PrNi5 is a metal, with no band gap. TlNi2S2 is a metal ($E_g$ = 0 eV). NpNiSi2 is metallic, so its band gap is 0 eV. For trinickel phosphide, the band gap is zero. What is the band gap of nickel subsulphide (Ni3S2)? It has none, as it is a metal. The band gap in nickel chloride amounts to 4.7 eV. The band gap in CsNiI3 amounts to 1.47 eV. The band gap of TlNi2Se2 is 0 eV, as it is metallic. What is the band gap of LuNiBC? It has none, as it is a metal. It takes around 21.58 eV to lift an electron across the band gap of neon.